Laboratory data

[lab-measured] Sm25Ni49P33 (P-6m2): unit cell = a = 22.1 Å, c = 3.87 Å, 15.3 Å³ per atom
[lab-measured] NaClO4 (Cmcm): unit cell = a = 7.08 Å, b = 6.48 Å, c = 7.06 Å, 13.5 Å³ per atom
[lab-measured] CuCr2O4 (I41/amd, powder, tetragonal distorted spinel, 298 K): unit cell = a = 6.03 Å, c = 7.78 Å
[lab-measured] SrMg0.85In3.15 (I-4m2, 296 K): unit cell = a = 4.71 Å, c = 12.56 Å
[lab-measured] NaIO2F2 (Cmcm): unit cell = c = 7.35 Å
[lab-measured] NbRh3 (Pm-3m): unit cell = a = 3.86 Å, 14.3 Å³ per atom
[lab-measured] TlCu2Te2 (I4/mmm): unit cell = c = 15.21 Å
[lab-measured] GaSe (P63mc): unit cell = a = 3.75 Å, c = 31.99 Å, 24.4 Å³ per atom
[lab-measured] Ag2Te (P21/c, monoclinic beta, P21/c setting): unit cell = a = 8.16 Å, b = 4.47 Å, c = 8.98 Å
[lab-measured] C12H8N (P21/c, 113 K): unit cell = 9.4 Å³ per atom
[lab-measured] PrVO3 (Pm-3m): unit cell = a = 3.89 Å, 11.8 Å³ per atom
[lab-measured] CoFeTiAl (F-43m, powder): unit cell = a = 5.85 Å
[lab-measured] BaCu2Si2O7 (Pnma): unit cell = a = 6.86 Å, b = 13.18 Å, c = 6.9 Å, 13.0 Å³ per atom
[lab-measured] SmNiSn (Pnma, powder): unit cell = a = 7.3 Å, b = 4.51 Å, c = 7.68 Å
[lab-measured] NdRhZn (Pnma): unit cell = a = 7.25 Å, b = 4 Å, c = 16.36 Å
[lab-measured] Na4Fe2O5 (P21/c): unit cell = 13.6 Å³ per atom
[lab-measured] ScAs2H4NO7 (P21/c, 293 K): unit cell = 11.7 Å³ per atom
[lab-measured] KH3C4O4 (Pbcm, 15 K): unit cell = a = 4.51 Å, b = 7.7 Å, c = 15.92 Å, 11.5 Å³ per atom
[lab-measured] Bi2O2Se (I4/mmm, tetragonal layered): unit cell = a = 3.88 Å, c = 12.16 Å
[lab-measured] BaAl2Si2 (Pnma, 10 K): unit cell = a = 10.07 Å, b = 4.23 Å, c = 10.87 Å, 23.1 Å³ per atom
[lab-measured] AmI3O9 (P21/c, 293 K): unit cell = 15.8 Å³ per atom
[lab-measured] PbMo0.9W0.1O4 (I41/a): unit cell = a = 5.44 Å, c = 12.07 Å
[lab-measured] H5C5SNO (Pna21, 294 K): unit cell = a = 22.57 Å, b = 3.93 Å, c = 6.63 Å, 11.3 Å³ per atom
[lab-measured] MgB2 (P6/mmm, powder, hexagonal, P6/mmm, 300 K): unit cell = a = 3.09 Å, c = 3.52 Å